compound	value (measured) [dimensionless]
Mo3Os (Pm-3n): Bragg-Williams long-range order parameter S of Mo3Os after 10 h at 1800 °C and cooling, a measure of the frozen-in Os-on-Mo and Mo-on-Os antisite pairs (S = 1 means no antisites, S = 0 a random arrangement; 0.81 corresponds to Os on about 4.8% of the Mo sites)	0.81
BN (F-43m, 300 K): Isothermal mode Grüneisen parameter, -dln(frequency)/dln(volume), of the zone-centre TO Raman phonon of cubic BN at 300 K under hydrostatic pressure up to 21 GPa; positive means the phonon stiffens on compression	1.251
InAs (F-43m): Mode Grüneisen parameter -dln(frequency)/dln(volume) of the zone-centre LO phonon of zinc-blende InAs under hydrostatic pressure; positive means the mode stiffens under compression	0.99